Values from experiment

[lab-measured] Mg3Sb2 (P-3m1, powder, 295 K): Axial modulus for shrinkage of the in-plane a axis of trigonal Mg3Sb2 under hydrostatic pressure below 7.8 GPa, from a second-order Birch-Murnaghan fit of a^3 against pressure (equal to -1/(3 dln a/dP) at zero pressure; larger is stiffer), at room temperature: value = 43 GPa
[lab-measured] HgS (P3221, powder): Upper pressure boundary of the cinnabar to rock-salt transition, as the 0 degC intercept of a line measured at 300-623 K that falls by 0.014 GPa per degC: value = 23.84 GPa
[lab-measured] Zr2CS (P63/mmc, 295 K): Isothermal bulk modulus K = -V dP/dV at zero pressure (positive: the cell volume shrinks under pressure), from a third-order Birch-Murnaghan fit with K' = 4.0 to pressure-volume data up to 46 GPa at room temperature; uncertainty 4 GPa: value = 186 GPa
[lab-measured] LaBi (Fm-3m, powder, rock salt to primitive tetragonal): onset of Fm-3m to P4/mmm transition: value = 11 GPa